The conduction band of MnAs₃H₄S₆N lies 2.08 eV above its valence band.

Cobalt arsenide (CoAs) is a metal (Eg = 0 eV).